Table 4. Band gap of some solids
Material	E_g (eV)
Mn₃AlN	0
(Al0.17Ga0.83)2O3	4.98
AlFe	0
KAl0.33Te1.67O6	2.05
NaAlSi	0
ZrAl₂	0
CeAl₃Ni₂	0
Yb₂AlSi₂	0
Zr₃Al	0
CuAl	0